BN (hexagonal) is characterized by a bandgap of 5.96 eV. Another example is Rb2HC3N3O3, with a bandgap of about 4.96 eV. For Ca2ZnN2, the bandgap is 1.6 eV. For Ca3PbN, the bandgap is zero. For SrSiN2, E_g = 4.2 eV. The bandgap of TaN is 0 eV, as it is metallic. Na2H3C3N3O4 is known to have a bandgap of 5.06 eV. Another example is Zn3WN4, with a bandgap of 4.0 eV. Consider Th3N4, which has a bandgap of about 1.7 eV. LiLu(MoO4)2 exhibits a bandgap of 3.58 eV.